Some typical values of the band gap are 2.6 eV for PrSF, 10.59 eV for BaF₂, 6.2 eV for KNiF₃, 4.01 eV for K₂SbF₂Cl₃, 2.2 eV for CF0.5 and 3.36 eV for Sr₂TiO₃F₂.